What is the bandgap of CH₄N₂O? It is about 6.18 eV.

It takes 0.84 eV to lift an electron across the bandgap of Ca₆SiGeO₂.

The valence and conduction bands of Ca₂Ge₇O₁₆ are separated by 5.5 eV.

How wide is the bandgap in KClO₃? It's approximately 8.0 eV.

Another example is Ba₃SiO, with a bandgap of 0.62 eV.

The accepted value for the bandgap of As₂O₃ is around 4.0 eV.

OV₃Zr₃ is a metallic conductor, and has no bandgap.

What is the bandgap of Co(SbO₃)₂? It is 1.82 eV.

GaFeO₃'s bandgap is 2.7 eV.

Bi₄O₅I₂'s bandgap is 2.18 eV.